How wide is the band gap in BaIn2Se4? It's 2.62 eV. Another example is lead selenohypodiphosphate, with a band gap of around 1.88 eV. Lanthanum(III) selenide (La2Se3) has a band gap of 2.3 eV. What is the band gap of Nb2PdSe5? It has none, as it is a metal. LaSbSe2O exhibits a band gap of around 1.0 eV. The accepted value for the band gap of Cu2I2Se6 is 1.95 eV. For Pb0.83Sn0.17Se, E_g = 0.11 eV. It takes about 0.1 eV to lift an electron across the band gap of Hf0.3Ti0.7Se2. Pb0.97Sn0.03Se has a 0.24 eV band gap. Cadmium selenogallate (CdGa2Se4) (E_g = 2.43 eV) is a semiconductor.